Band gap
- silicon arsenide (SiAs): 1.45 eV
- CaCsFe4As4: 0 eV
- PrZnAsO: 1.9 eV
- trimagnesium diarsenide: 2.6 eV